Li2ZrTeO6 is a wide-gap material. Its band gap is 4.06 eV. The conduction band of Li2Mg2Ge2S6 lies around 3.18 eV above its valence band. Eg(LiCdP) = 1.3 eV. LiAlB14 is known to have a band gap of 1.82 eV. What is the band gap of LiGe2N3? It is 4.16 eV. Take the band gap of Li0.6Ag0.4GaS2 to be 3.4 eV.